Measured properties

GaAs (F-43m, film, 300 K): Slope of the band-edge photoluminescence peak energy with N fraction x in GaAs1-xNx at 300 K, for x up to about 0.01 (negative: the gap narrows, by 0.21 eV per 1% of As replaced by N) | measured | value -21 eV per unit x
GaAs (F-43m): Initial rise of the direct gap of GaAs1-xPx per unit fraction x of As replaced by P: the linear coefficient of the empirical relation Eg = 1.424 + 1.172x + 0.186x^2 eV, which describes gaps measured at x = 0, 0.33, 0.398 and 0.483; positive means the gap widens | measured | value 1.172 eV per unit x
GaN (P63mc, film, 295 K): Slope dEg/dx of the room-temperature band gap of InxGa1-xN with In fraction x, linear fit for x up to 0.15, in layers strained in plane to GaN (negative: In narrows the gap) | measured | value -3.28 eV per unit x
ZnO (P63mc, film, 295 K): Approximate rise of the room-temperature band-to-band absorption energy per unit Co fraction x on the Zn site in Zn1-xCoxO; positive means the gap widens (about 30 meV per 1% Co, from 3.4 eV; summarises two linear fits, of slope 2.305 and 3.56 eV, to the authors' films with x up to 0.11 and literature films) | measured | value 3 eV per unit x